| Crystal | Band gap (eV) |
|---|---|
| SnS1.7Se0.3 | 1.87 |
| NaSnAs | 0.65 |
| HfNi2Sn | 0 |
| La2SnSe5 | 1.65 |
| GeSnS3 | 2.23 |
| Ba8Sn4S15 | 2.31 |